ZnSe0.91Te0.09 has a band gap of 2.42 eV. It takes 1.25 eV to lift an electron across the band gap of indium(II) selenide (InSe).